Krypton's band gap is approximately 11.61 eV.

Another example is KAgTeS3, with a band gap of approximately 2.4 eV.

The band gap of KCeSe4 (1.59 eV) is narrower than that of K2Mg0.5Zn2.5Se4 (3.06 eV).

It takes 1.23 eV to lift an electron across the band gap of KBiS2 (alloy).

K0.5Bi0.5TiO3 exhibits a band gap of 3.01 eV.